Band gap
- Lu0.5Nd0.5VO4: 3.65 eV
- Bi2Fe4O9: 2.1 eV
- PbHg3Ti4O12: 2.12 eV
- Ni3(PO4)2: 4.74 eV
- MnO: 3.6 eV
- LaRhO3: 1.6 eV
- Sr3Ti2O5F4: 3.51 eV
- KOs2O6: 0 eV
- Bi3TiNbO9: 3.1 eV
- BiCoO3: 1.7 eV